TaFeSb is known to have a bandgap of approximately 0.53 eV. The conduction band of yttrium orthotantalate lies 5.1 eV above its valence band. The bandgap is 3.9 eV in Ba5Ta4O15, against 2.4 eV in TaON (P21/c). The bandgap of GeTa3 is 0 eV, as it is metallic. With a bandgap of 0.78 eV, TlTaS3 is a semiconductor. Ta3Au is a metal ($E_g$ = 0 eV). With a bandgap of around 0.14 eV, tantalum trisulfide is a narrow-gap material. What is the bandgap of PtTa? It has none, as it is a metal. RbWTaO6 is characterized by a bandgap of around 3.8 eV.